Values from experiment

[measured] Li2TeO4 (P4122): unit cell = a = 6.045 Å, c = 8.29 Å, 10.82 Å³ per atom
[measured] C9H8N4O2S (P-1, 120 K): unit cell = 10.30 Å³ per atom
[measured] CaB2C2 (I4/mcm, powder): unit cell = a = 5.373 Å, c = 7.415 Å
[measured] C8H24Br3N4O4Pd (C2, 173 K): unit cell = 9.47 Å³ per atom
[measured] Pr3WO6Cl3 (P63/m): unit cell = a = 9.285 Å, c = 5.358 Å
[measured] LaFe2BiO6 (Pnma, 300 K): unit cell = a = 5.575 Å, b = 7.865 Å, c = 5.555 Å
[measured] C4H5O2NS2 (P212121, 296 K): unit cell = a = 5.031 Å, b = 7.745 Å, c = 16.276 Å, 11.33 Å³ per atom
[measured] LiGa (Fd-3m): unit cell = a = 6.195 Å, 14.86 Å³ per atom
[measured] Sn0.94Mg0.06O2 (P42/mnm): unit cell = a = 4.726 Å, c = 3.179 Å
[measured] GdScS3 (Pnma): unit cell = a = 7.036 Å, b = 9.457 Å, c = 6.383 Å, 21.24 Å³ per atom
[measured] HoTe (Fm-3m): unit cell = a = 6.072 Å, 27.98 Å³ per atom
[measured] C11F7 (P21/c, 173 K): unit cell = 11.07 Å³ per atom
[measured] SmGd2S4 (I-43d, 295 K): unit cell = a = 8.494 Å
[measured] BH6CN3F4 (R3m): unit cell = a = 7.452 Å, c = 9.105 Å, 9.73 Å³ per atom
[measured] LaNb0.75Sb0.25O4 (C2/c, 313 K): unit cell = b = 11.596 Å
[measured] CsW2O6 (Fd-3m, 250 K): unit cell = a = 10.321 Å
[measured] TcBr3 (Pmmn): unit cell = a = 5.972 Å, b = 11.066 Å, c = 6.387 Å
[measured] PrSrMgIrO6 (P21/c, powder, monoclinic double perovskite, P21/n setting, 300 K): unit cell = a = 5.565 Å, b = 5.574 Å, c = 7.865 Å
[measured] MnCu2GeS4 (Pmn21, 293 K): unit cell = a = 7.635 Å, b = 6.527 Å, c = 6.244 Å
[measured] Tl9SbTe6 (I4/mcm): unit cell = a = 8.831 Å, c = 13.013 Å
[measured] C7H9NO (Pc, 105 K): unit cell = 8.97 Å³ per atom
[measured] GdCo4Al (P6/mmm, 295 K): unit cell = a = 5.013 Å, c = 4.017 Å
[measured] ZnPt(CN)4 (P42/mcm, 291 K): unit cell = a = 5.359 Å, c = 13.455 Å
[measured] CoNiH12C4N4O6 (Pnma, 293 K): unit cell = a = 12.178 Å, b = 13.885 Å, c = 7.143 Å, 10.78 Å³ per atom
[measured] C20H12N4O2S2 (P21/c, 103 K): unit cell = a = 4.746 Å, b = 10.044 Å
[measured] GdCoAsO (P4/nmm, powder, 295 K): unit cell = a = 3.937 Å, c = 8.204 Å
[measured] RbYS2 (R-3m): unit cell = c = 22.827 Å
[measured] H8PdC6Br2N4Cl4 (C2/c, 295 K): unit cell = 15.63 Å³ per atom
[measured] Al2P3H3O9 (P63/m, 291 K): unit cell = a = 7.876 Å, c = 7.124 Å, 11.26 Å³ per atom
[measured] LaFeGe3 (I4mm, 300 K): unit cell = c = 9.979 Å
[measured] BaAlGeH (P3m1, powder, 295 K): unit cell = c = 5.212 Å
[measured] Cu1.142Pd0.858 (Pm-3m): unit cell = a = 2.966 Å